| Crystal | Band gap (eV) |
|---|---|
| Ru2Ge3 (high-temperature) | 0.34 |
| RuP4 | 0.38 |
| RuS1.92 | 1.29 |
| TiSiRu2 | 0.24 |
| Cs2Sn2S6 | 2.44 |
| La3AsS5Br2 | 2.83 |
| SmMo6S8 | 0 |
| ZrS2 | 1.68 |
| HgSO4 | 4.13 |
| FeS | 0.1 |